CoNi2S4 is a metal, with no band gap.

CeNiSi2 is metallic, so its band gap is 0 eV.

How wide is the band gap in BaY2NiO5? It's about 2.3 eV.

How wide is the band gap in FeNiSb6? It's 0.16 eV.